Gap
- PbCl₂: 4.88 eV
- YbGa₅Co: 0 eV